Table 4. Band gap of some solids
Material	Eg (eV)
SrAlGe	0
Ge₂Sb₂Te₅	0.5
Y₂AlGe₃	0
AgLa₃GeS₇	2.5
Cu0.735Ga0.71Ge0.285S2	2.11
YNiGe₃	0
Cu₂EuGeS₄	2.32
BaGe₂	1.0
Rb₄GeP₄S₁₂	3.0
GePt	0